| Compound | Band gap (eV) |
|---|---|
| CsTaGeS5 | 1.99 |
| K2SrTa2O7 | 3.8 |
| Ba2YTaO6 | 4.6 |
| KTaN2 | 2.5 |